Take the band gap of Li5GaSe4 to be 3.2 eV.

Cd0.56Mg0.44Se has a band gap of 2.7 eV.

HfS1.66Se0.34 is a semiconductor with a band gap of 1.73 eV.

The accepted value for the band gap of InCuSeS is 1.2 eV.